Reported measurements

compound & method & elastic constant C33 [GPa] \\
\hline
Ca0.96Na0.04Al1.96Si2.04O8 (P-1) & experiment & 163.9 \\
CaWO4 (I41/a, 4.2 K) & experiment & 135.6 \\
TiO2 (P42/mnm) & experiment & 480 \\
HoVO4 (I41/amd) & experiment & 310.5 \\
WSi2 (I4/mmm) & experiment & 552.3 \\
Mg0.044Hf0.044Al0.912N (P63mc, wurtzite, 300 K) & experiment & 343.7 \\
As (R-3m, 295 K) & experiment & 59.11 \\
Ti0.88Al1.12 (P4/mmm) & experiment & 176 \\
NbSe2 (P63/mmc) & experiment & 67 \\
Sn (I41/amd) & experiment & 90.6 \\
Mg2SiO4 (Imma) & experiment & 272.4 \\
MgF2 (P42/mnm, 300 K) & experiment & 204.9 \\
BaTiO3 (P4mm) & experiment & 160 \\
BaTiO3 (P4mm) & experiment & 165 \\
CaMg(CO3)2 (R-3) & experiment & 115 \\
Te (P3221) & experiment & 72 \\
Mn3Ge (P63/mmc, hexagonal) & experiment & 203 \\
MgSiO3 (Pbca) & experiment & 171 \\
KP(HO2)2 (I-42d, 295 K) & experiment & 57.7 \\
ZnP2 (P43212, by ultrasound, on a single crystal) & experiment & 115.7 \\
HoNi2B2C (I4/mmm, 77 K) & experiment & 282 \\
CsNiCl3 (P63/mmc, 295 K) & experiment & 56.2 \\
MgCO3 (R-3c) & experiment & 153.7 \\
CaCO3 (R-3c) & experiment & 85.2 \\